Sn0.97Ni0.03O2
Band gap: 3.76 eV

NiF2
Band gap: 9.0 eV

PrNi5
Band gap: 0 eV

LaNiAl
Band gap: 0 eV

NiBr2
Band gap: 3.5 eV

NiC2(SN)2
Band gap: 2.5 eV